Ag3SbS3 is a semiconductor whose band gap is about 1.8 eV. PtSbS is a metal, with no band gap. Sb2Zr3 is metallic, so its band gap is 0 eV. What is the band gap of Tb4GaSbS9? It is 2.44 eV. Ge8Sb2Te11 has a band gap of 0.58 eV. What is the band gap of IrSb2? It is 0.98 eV.